compound & method & value [K] \\
\hline
InSb (F-43m, film): Approximate ferromagnetic Curie temperature of InSb with 6% of the In replaced by Fe & experiment & 100 \\